Consider zinc tantalate, which has a band gap of approximately 4.36 eV. Zinc indium selenide (ZnIn2Se4) exhibits a band gap of 1.82 eV. The band gap in K2ZnSn2Se6 amounts to approximately 1.71 eV. Ytterbium(III) sulfide (Yb2S3) ($E_g$ = 2.38 eV) is a semiconductor. Ytterbium vanadate (YbVO4) has a 3.79 eV band gap. YbGa5Co is a metallic conductor, and has no band gap. What is the band gap of YbCu2Ge2? It has none, as it is a metal. For ytterbium trialuminide (YbAl3), the band gap is zero. YbAgGe is a metal, with no band gap. Another example is ytterbium orthoniobate (YbNbO4), with a band gap of 4.9 eV.